For Zn0.05Cd0.95S, the band gap is 2.48 eV. Cd0.245Hg0.755Te is known to have a band gap of 0.14 eV. Cd2Re2O7 is a metal, with no band gap. CsCdDySe3 is characterized by a band gap of 2.57 eV. Going from CdIn2Se4 (α) to CdLa2O2Se2, the band gap rises from 1.51 eV to 3.3 eV.